Table 5. Band-gap energy of some solids
Material	$E_g$ (eV)
Pr2TeO6	3.7
Li2TiTeO6	3.67